composition & method & unit cell \\
\hline
Zn4B6SO12 (I-43m, 220 K) & experiment & a = 7.64 Å, 9.7 Å³ per atom \\
FePSe3 (R-3, powder, 295 K) & experiment & a = 6.26 Å, c = 19.8 Å \\
CsMnBi (P4/nmm, powder, 295 K) & experiment & a = 4.88 Å \\
BH2C6O2F5 (P21/c, 120 K) & experiment & 11.5 Å³ per atom \\
TbCu3(OH)6Cl3 (P-3m1, powder, trigonal kagome layered, 4 K) & experiment & a = 6.78 Å, c = 5.59 Å \\
W5Si3 (I4/mcm) & experiment & a = 9.6 Å, c = 4.97 Å \\
H15C6NO2 (P-1) & experiment & 8.8 Å³ per atom \\
RbNbAsClO5 (P4/n) & experiment & a = 6.66 Å, c = 7.68 Å \\
Cs2Ti0.57Sn0.43I6 (Fm-3m) & experiment & a = 11.54 Å \\
La2NiO4 (I4/mmm) & experiment & a = 3.87 Å, c = 12.65 Å, 13.5 Å³ per atom \\
Mn0.6Fe0.4B (Pnma) & experiment & a = 5.55 Å, b = 2.98 Å, c = 4.12 Å \\
Mg0.9Cu0.1Ti2O5 (Cmcm) & experiment & a = 3.75 Å, b = 9.75 Å, c = 9.99 Å \\